Some typical values of the band gap are 1.75 eV for Cd0.89Mn0.11Te, 2.0 eV for MnZnTe2, 0.48 eV for neodymium ditelluride, 1.35 eV for zinc gallium telluride (ZnGa2Te4), 0.73 eV for AgTe, 0.14 eV for Cd0.245Hg0.755Te, 0.95 eV for copper indium telluride, 3.8 eV for tellurium dioxide, 0.25 eV for Ag2GeTe3 and 0.95 eV for KMnCuTe2.